It takes 0.81 eV to lift an electron across the band gap of C₂₈H₂₀F₄N₆. NbC0.5 has a band gap of 0 eV. It is a metal. The band gap of Cr₇C₃ is 0 eV, as it is metallic. What is the band gap of CuNi(CN)₄? It is 2.7 eV.